Ditungsten boride is a metal (E_g = 0 eV).

Tungsten(VI) oxide has a 2.7 eV energy gap.